Q: What unit cell has been measured for Ni3B (Pnma, 293 K)?
A: a = 5.222 Å, b = 6.617 Å, c = 4.392 Å, 9.48 Å³ per atom.

Q: What unit cell has been measured for CsAu(IO3)4 (C2, 293 K)?
A: a = 13.775 Å, b = 5.589 Å, c = 8.482 Å.

Q: What unit cell has been measured for LiCNO (R-3m)?
A: c = 14.268 Å.

Task: give the experimental result for Sr2Zn2MnAs2O2 (I4/mmm, powder).
Answer: unit cell a = 4.128 Å, c = 18.694 Å

Q: What unit cell has been measured for Cd2GeO4 (Pnma)?
A: a = 11.12 Å, b = 6.57 Å, c = 5.19 Å, 13.54 Å³ per atom.

Q: What unit cell has been measured for Ta4PbO11 (R3)?
A: a = 6.237 Å, c = 36.861 Å, 12.94 Å³ per atom.

Q: What unit cell has been measured for Rb2HgF4 (I4/mmm)?
A: c = 13.757 Å.

Task: give the experimental result for CsMnGa2P3H4O14 (C2/c, 296 K).
Answer: unit cell 11.82 Å³ per atom